Fe2B2O5 is known to have a forbidden gap of about 3.6 eV.

For AgNb0.35Ta0.65O3, the forbidden gap is 3.0 eV.